By experiment, one obtains for C24H20ClNO2S2 (P-1, 150 K) a unit cell of a = 9.2 Å, b = 9.55 Å, c = 13.27 Å.

By experiment, one obtains for AuBe (P213, powder, cubic FeSi-type B20, 300 K) a unit cell of a = 4.67 Å.

Measurements on KMnP (P4/nmm, powder, 12 K) yield a unit cell of a = 4.24 Å.

Measurements on BaZnF4 (Cmc21, 113 K) yield a unit cell of a = 4.18 Å, b = 14.5 Å, c = 5.83 Å, 14.7 Å³ per atom.

Measurements on C10H14MnN4O8 (P-1, 100 K) yield a unit cell of 9.6 Å³ per atom.

Measurements on BaSbAu (P63/mmc, powder) yield a unit cell of a = 4.75 Å, c = 9.33 Å.

Measurements on K2Na4Co2O5 (P42/mnm) yield a unit cell of a = 6.34 Å, c = 10.3 Å, 15.9 Å³ per atom.

Measurements on CsScP2H2O8 (P21/c, 295 K) yield a unit cell of 12.9 Å³ per atom.

Measurements on LaRh3B (Pm-3m, powder, cubic perovskite, 300 K) yield a unit cell of a = 4.25 Å.

Measurements on Cs4MnAs2S8 (P-1, 293 K) yield a unit cell of 32.2 Å³ per atom.

Measurements on CdPb2O2Cl2 (C2/m) yield a unit cell of a = 12.39 Å, b = 3.8 Å, c = 7.66 Å.

Measurements on VNbTaTiMoWRe (Im-3m) yield a unit cell of a = 3.17 Å.

Measurements on BaNa2 (P63/mmc) yield a unit cell of a = 7.39 Å, c = 12 Å.

By experiment, one obtains for TiCr2 (P63/mmc, powder) a unit cell of a = 4.94 Å, c = 7.99 Å.

Measurements on Hf5AlSn3 (P63/mcm, powder) yield a unit cell of a = 8.56 Å, c = 5.8 Å.

By experiment, one obtains for C9Fe3O9Te2 (P-1) a unit cell of c = 13.14 Å.

By experiment, one obtains for CoH10C6N4Cl4 (P21/c, 100 K) a unit cell of 12.5 Å³ per atom.

Measurements on Ca3PN (Pm-3m) yield a unit cell of a = 4.73 Å, 21.2 Å³ per atom.

Measurements on Cd2GaAgSe4 (Pmn21, powder) yield a unit cell of a = 8.4 Å, b = 7.19 Å, c = 6.84 Å.

By experiment, one obtains for Pb0.621Cd0.3Sr0.079F2 (Fm-3m) a unit cell of a = 5.76 Å.

Measurements on YIO (P4/nmm) yield a unit cell of a = 3.93 Å.

Measurements on Ni5Te4Br2O12 (C2/c) yield a unit cell of 15.4 Å³ per atom.

By experiment, one obtains for C3H2OCl (P21/c, 296 K) a unit cell of 12.4 Å³ per atom.

Measurements on CuGaSe2 (I-42d) yield a unit cell of a = 5.6 Å.

Measurements on CeBPd3 (Pm-3m) yield a unit cell of a = 4.21 Å, 14.9 Å³ per atom.

Measurements on SrZnPF (P4/nmm) yield a unit cell of c = 9.01 Å.

Measurements on CeRhSi3 (I4mm) yield a unit cell of a = 4.27 Å.

By experiment, one obtains for C5H8N4O4 (P21/c, 100 K) a unit cell of a = 7.81 Å, b = 6.94 Å, c = 14.12 Å.

Measurements on KZr2P3O12 (R-3c) yield a unit cell of a = 8.71 Å, c = 23.89 Å, 14.5 Å³ per atom.

Measurements on LuAl3 (Pm-3m, powder) yield a unit cell of a = 4.19 Å.

Measurements on LaMnSi2 (Cmcm, 293 K) yield a unit cell of a = 4.19 Å, b = 17.68 Å, c = 4.07 Å, 18.9 Å³ per atom.

By experiment, one obtains for HCO2 (P21/c, 156 K) a unit cell of 9.6 Å³ per atom.